The band gap of Na2MnGe2Se6 is 1.93 eV. How wide is the band gap in manganese carbodiimide (MnCN2)? It's approximately 3.4 eV. UMn2Ge2 is metallic, so its band gap is 0 eV. Elemental manganese has a band gap of 0 eV. It is a metal.